Experimental results

## Ca0.997Sr0.003CO3 (Pnma, 300 to 586 K)
Measured results
linear thermal expansion coefficient: 23 10⁻⁶/K

## Eu2O3 (C2/m, polycrystal, 298 to 1273 K)
Measured results
linear thermal expansion coefficient: 10.35 10⁻⁶/K

## MnO2 (P42/mnm, powder, in the basal plane, 298 to 673 K)
Measured results
linear thermal expansion coefficient: 9.3 10⁻⁶/K

## BAs (F-43m, zinc blende, 300 K)
Measured results
linear thermal expansion coefficient: 3.6 10⁻⁶/K

## Sb2O3 (Pccn, powder, along b, 300 K)
Measured results
linear thermal expansion coefficient: 12.9 10⁻⁶/K

## Zr2Co0.784Ni0.216 (I4/mcm, in the basal plane, 303 to 573 K)
Measured results
linear thermal expansion coefficient: 21.1 10⁻⁶/K

## BaCO3 (Pnma, powder, along a, 298 to 1067 K)
Measured results
linear thermal expansion coefficient: 59.3 10⁻⁶/K

## ThUO4 (Fm-3m, 299 to 1273 K)
Measured results
linear thermal expansion coefficient: 10.18 10⁻⁶/K

## MgH2SO5 (C2/c, along b, 293 K)
Measured results
linear thermal expansion coefficient: -43.6 10⁻⁶/K

## LuPO4 (I41/amd, powder, along c, 298 to 1273 K)
Measured results
linear thermal expansion coefficient: 7.2 10⁻⁶/K

## CuBr (F-43m, 300 K)
Measured results
linear thermal expansion coefficient: 15.4 10⁻⁶/K

## CsI (Pm-3m, 295 K)
Measured results
linear thermal expansion coefficient: 49 10⁻⁶/K

## V2AsC (P63/mmc, powder, in the basal plane, 298 to 1073 K)
Measured results
linear thermal expansion coefficient: 7.2 10⁻⁶/K

## MgF2 (P42/mnm, 295 K)
Measured results
linear thermal expansion coefficient: 11 10⁻⁶/K

## C6H14N4O6 (Pnma, along c, 295 K)
Measured results
linear thermal expansion coefficient: 29 10⁻⁶/K

## Na2SO4 (Fddd, powder, 303 K)
Measured results
linear thermal expansion coefficient: 22.7 10⁻⁶/K

## V2O5 (Pmmn, powder, 303 to 902 K)
Measured results
linear thermal expansion coefficient: 17.2 10⁻⁶/K

## Ir2Si (Pnma, powder, 298 to 1373 K)
Measured results
linear thermal expansion coefficient: 9.37 10⁻⁶/K

## In4Sn3O12 (R-3, ceramic, rhombohedral fluorite-derived M7O12, along c, 295 to 1628 K)
Measured results
linear thermal expansion coefficient: 13.92 10⁻⁶/K

## CaSO4 (Cmcm, powder, along b, 295 K)
Measured results
linear thermal expansion coefficient: 18 10⁻⁶/K

## MnCo2O4 (Fd-3m, 323 to 1073 K)
Measured results
linear thermal expansion coefficient: 14.4 10⁻⁶/K

## BN (P63/mmc, in the basal plane, 300 K)
Measured results
linear thermal expansion coefficient: -2.75 10⁻⁶/K

## CoSb3 (Im-3, powder, skutterudite, 300 to 800 K)
Measured results
linear thermal expansion coefficient: 9.9 10⁻⁶/K

## Si3N4 (P31c, powder, 293 to 1273 K)
Measured results
linear thermal expansion coefficient: 2.92 10⁻⁶/K